Table 2. Band gap of some solids
Material	Eg (eV)
Na3BiO4	2.61
bismuth zirconate (Bi2Zr2O7)	2.27
BiPd	0
Ag6PS5Br	1.95
scandium bromide (ScBr3)	3.5
dipotassium tetrabromopalladate	1.82
Pb3.0SBr1.2I2.8	2.26
CLYB (Cs2LiYBr6)	5.7
strontium bromide iodide	5.7
CsPbBr2.4Cl0.6	2.41